Table 1. Band gap of some solids
Material	Eg (eV)
BaNb2P2O11	3.55
BaGe3	0
BaGeOS2	4.43
Ba0.4Sr0.6Nb2O6	3.35